The energy gap is 2.6 eV for PrSF and 9.6 eV for K2SiF6.